Going from ScCuCa0.01O2 to ytterbium orthoniobate, the band gap rises from 3.91 eV to 4.9 eV.